C20H6F12N2S2 is a semiconductor with a gap of approximately 2.91 eV.

The gap in Zn4In2S7 amounts to 2.79 eV.

Pd16S7 is a metal (E_g = 0 eV).

Take the gap of BaHf0.331Zr0.669S3 to be 1.88 eV.